Table 5. Band gap of some solids
Material	Eg (eV)
MgF2	12.2
TaFe2	0
LaFe4As12	0
Tm2Fe3Si5	0
BaFe1.79Se3	0.3
Fe3Al	0